With a band gap of 2.13 eV, Cs3Bi2Br4.44I4.56 is a semiconductor.

Cs2SnI0.43Cl5.57 is a wide-gap material. Its band gap is 3.32 eV.